BaZr0.96Fe0.04O3 is a wide-gap material with a band gap of approximately 3.4 eV. Going from BaFMgBi to Ba2AsSbSe5, the band gap rises from 0.9 eV to 1.43 eV. Ba8Al2IrO14 is a semiconductor whose band gap is approximately 0.7 eV. For BaCoSO, the band gap is 1.3 eV. Take the band gap of Ba2FeSbS5 to be approximately 0.95 eV.